| Material | Eg (eV) |
|---|---|
| Y4S3(Si2O7) | 3.6 |
| Rh2Y3 | 0 |
| Y5Si3 | 0 |
| YMg2Cu9 | 0 |
| Y3Ir | 0 |
| yttrium phosphide (YP) | 1.0 |